The band-gap energy is 0 eV for YPd₂Si₂, 0 eV for thorium disilicide (ThSi₂), 0 eV for GdRh₂Si₂ and 0.35 eV for chromium disilicide (CrSi₂).